Energy gap
- PdTl2: 0 eV
- SrPd2As2: 0 eV
- La7Pd3: 0 eV
- Ce2PdIn8: 0 eV